For C6Li, the band gap is zero.

The band gap of LiSn is 0 eV, as it is metallic.

Going from lithium zinc nitride (LiZnN) to lithium fluoride, the band gap rises from 1.98 eV to 13.7 eV.

The accepted value for the band gap of Li2In2GeS6 is about 3.45 eV.

What is the band gap of Li0.5Zn0.5Ge1.5Ga0.5N3? It is about 3.27 eV.

For Li2CdSiS4, $E_g$ = 3.76 eV.

For Li2Nd2Ti3O10, $E_g$ = 3.65 eV.

Elemental lithium (Li) is a metal, with no band gap.

$E_g$(LiAlB14) = 1.82 eV.